## Ta4.025Nb0.975Si3 (I4/mcm)
Measured results
unit cell: a = 6.526 Å, c = 11.866 Å

## TmSeF (P63/mmc, powder)
Measured results
unit cell: a = 4.055 Å, c = 17.52 Å